Going from Y₂Ir₂O₇ to IrSb₂, the bandgap rises from 0.4 eV to 0.98 eV.